Measured properties

| compound | unit cell, experimental |
|---|---|
| LaIO (P4/nmm) | a = 4.14 Å, c = 9.13 Å, 26.1 Å³ per atom |
| Ba2Li2Pb7P12O40 (P-1, 296 K) | a = 7.46 Å, b = 7.8 Å, c = 15.63 Å |
| LiSO3F (C2/m) | 13.5 Å³ per atom |
| RbCu2H2C3N3O (P21/c) | 15.7 Å³ per atom |